Reported measurements

[measured] NaCoO2 (R-3m, powder, O3-type layered, along c, 300 K): linear thermal expansion coefficient = 17 10⁻⁶/K
[measured] Y2Si2O7 (C2/m, powder, along b, 298.15 to 1773.15 K): linear thermal expansion coefficient = 4.7 10⁻⁶/K